Eu2CuO4
Bandgap: 1.7 eV

Zn2BHO4
Bandgap: 5.33 eV

Sr3Ge2O4Se3
Bandgap: 2.96 eV

PbO (tetragonal)
Bandgap: 1.9 eV